For Rb2Hg3Sn2S8, Eg = 2.4 eV.

Another example is RbCl, with a bandgap of 8.29 eV.

Take the bandgap of RbEr2AsS7 to be 2.42 eV.

Another example is RbI, with a bandgap of 6.1 eV.

Another example is RbBr, with a bandgap of 7.4 eV.

What is the bandgap of RbAgSe4? It is around 1.58 eV.

Consider Rb2LiVO4, which has a bandgap of about 3.8 eV.

Rb3Sb's bandgap is around 1.0 eV.

The accepted value for the bandgap of RbGaGeS4 is around 3.26 eV.

The conduction band of RbPbCO3F lies 4.1 eV above its valence band.